How wide is the gap in VMoO₅? It's around 1.6 eV. How wide is the gap in CaFeSeO (Pnma)? It's about 1.83 eV.